Some typical values of the energy gap are 1.73 eV for Ag2SrGeS4, 1.64 eV for Cs2AgSbBr6, 2.6 eV for AgBr, 0.89 eV for Cu0.55Ag0.4InTe2, 1.0 eV for Ag2S (monoclinic) and 1.8 eV for Ag3SbS3.